What is the band gap of UIr₃B₂? It has none, as it is a metal.

Pb₄(BO₃)₂SO₄ possesses a band gap of around 3.65 eV.

W₅SiB₂ is a metal ($E_g$ = 0 eV).

YRh₃B has no band gap: it is a metal.

Scandium nickel borocarbide is a metal ($E_g$ = 0 eV).

Cr₅B₃ is a metal, with no band gap.

Molybdenum monoboride (MoB) is a metal ($E_g$ = 0 eV).

Tantalum monoboride has no band gap: it is a metal.

For ruthenium diboride (RuB₂), the band gap is zero.

Terbium dodecaboride (TbB₁₂) is a metal, with no band gap.